Bandgap
- Na3C3N3O3: 5.06 eV
- tetravanadium heptoxide: 0.15 eV
- BaZr0.5Sn0.5O3: 4.2 eV
- lanthanum aluminate: 5.6 eV
- calcium tantalum oxynitride: 2.4 eV
- Sr0.97La0.03TiO3: 3.12 eV